| Crystal | Bandgap (eV) |
|---|---|
| Rb₄GeP₄Se₁₂ | 2.0 |
| OsP₂ | 1.2 |
| V₂PO₅ | 0.48 |
| SiP₂ | 2.0 |